Laboratory data

## FePt (P4/mmm, film, 295 K): Room-temperature saturation magnetization of L1_0 Fe39Cu16Pt45 (16 at.% Cu, replacing Fe in Fe55Pt45); the value itself, not a change
Measured results
value: 790 emu/cm3

## CoPt (P4/mmm, film): Room-temperature saturation magnetization of Pt-rich L10 CoPt with 53.6 at.% Pt (error 68 emu/cm3); a near-stoichiometric film with 49.0 at.% Pt, grown alike, has 895 +/- 85 emu/cm3, so the drop with excess Pt is within the errors
Measured results
value: 807 emu/cm3

## Co2Si (Pnma, nanostructure, 3 K): Surface-induced saturation magnetization at 3 K of ferromagnetic Co2Si nanoclusters of mean size 11.3 nm (particles, not flat films), up from the 41 emu/cm3 quoted for bulk Co2Si at about 4 K in 70 kOe
Measured results
value: 390 emu/cm3

## MnNi2Ge (Fm-3m, film, 50 K): Saturation magnetization (approximate, at 50 K) of an epitaxial Ni2MnGe film on GaAs(001), elongated along [001] by in-plane epitaxial compression (a = 5.65 A, c = 5.96 A) rather than by uniaxial stress; absolute value, not a change
Measured results
value: 450 emu/cm3

## FePt (P4/mmm, film, 4.5 nm, 295 K): Room-temperature saturation magnetization of L1_0 Fe28Cu27Pt45 (27 at.% Cu, replacing Fe), down from 1095 emu/cm3 in Cu-free Fe55Pt45
Measured results
value: 491 emu/cm3